The bandgap of Pb9Sb8S21 is approximately 1.5 eV.

$E_g$(Cu1.85Zn0.66Cd0.44SnS4.1) = 1.41 eV.

ThS is a metallic conductor, and has no bandgap.

Another example is Bi2Te1.6S1.4, with a bandgap of 0.2 eV.